What is the energy gap of palladium monosilicide? It has none, as it is a metal.

The energy gap of osmium monosilicide (OsSi) (0.34 eV) is narrower than that of Cu2SiS3 (2.56 eV).

With an energy gap of around 7.15 eV, lutetium pyrosilicate (Lu2Si2O7) is an insulator.